The conduction band of AgGaS2 lies around 2.7 eV above its valence band.

The band gap of Na3VS4 is 2.1 eV.